Table 4. Bandgap of some solids
Material	$E_g$ (eV)
NaB3P2S10	3.42
Cu2Tl2SnS4	1.4
NaCu5S3	0.49
Ba3FeS4Cl	1.65
Pb9Sb22S42	1.48
Ag2GeS3	1.98
Pb5S2I6	1.8
Tl4SiS4	2.2
VS4	1.0
Hg7InS6Cl5	2.54